[experimental] Fe (Im-3m): Slope of the mean saturation moment per atom of bcc Fe-Be alloys with Be atomic fraction, i.e. the change in total moment for each Be atom replacing Fe (negative: the moment falls, as in simple dilution; uncertainty 0.108): value = -2.262 muB per Be atom